Laboratory data

formula, source, value [1e-4 emu/mol per 1% Ti]
VO2 (P42/mnm): Approximate rate at which the drop in magnetic susceptibility on cooling from paramagnetic rutile to the monoclinic M2 phase shrinks as Ti replaces V in V1-xTixO2 (x up to 0.187); positive means a smaller drop with more Ti, lab-measured, 0.2